The band gap of sodium tetrathiostannate (Na4SnS4) (3.25 eV) is narrower than that of SrGe2O3S2 (3.73 eV). KAgCdS2 and cadmium gallium sulfide (CdGa2S4) have band gaps of 1.92 and 3.44 eV, respectively. CeYbS3 (Eg = 1.3 eV) is a semiconductor. Take the band gap of SrY2S4 to be around 3.1 eV.